Laboratory data

## BaF2 (Fm-3m, at 589.3 nm): Piezo-optic constant q11 - q12 at 589.3 nm: change of 1/n^2 for light polarised along the stress minus that across it, per unit uniaxial stress along [001] (tension positive)
Measured results
value: -2.93 1e-12 1/Pa